For Na2SrSiS4, Eg = 3.87 eV. Take the band gap of Sr2ScO3CuS to be 3.17 eV. It takes about 2.1 eV to lift an electron across the band gap of Na3VS4. The conduction band of RbBiS2 lies 1.36 eV above its valence band.